| Compound | $E_g$ (eV) |
|---|---|
| Sr₂V₂Se₃O₁₃ | 2.96 |
| SrIr₂ | 0 |